Table 7. Band gap of some solids
Material	E_g (eV)
Ga1.2In0.8O3	3.82
Ba3Y4O9	5.59
Mn2O3	0.45
Sr2PbO4	1.75